With a band gap of 0.97 eV, Ag8SiSe6 is a semiconductor.

The conduction band of AgAlSnSe4 lies 1.85 eV above its valence band.

KAgCdS2's band gap is 1.92 eV.

AgLu is a metallic conductor, and has no band gap.